For iron(III) iodate, the band gap is approximately 2.1 eV.

BiOBr0.375I0.625 has a 1.76 eV band gap.

The band gap in Sb5O7I amounts to 3.3 eV.

Chromium triiodide (CrI3) is a semiconductor. Its band gap is about 1.2 eV.